HfNi2Sn is metallic, so its bandgap is 0 eV.

For U3Ni3Sn4, the bandgap is zero.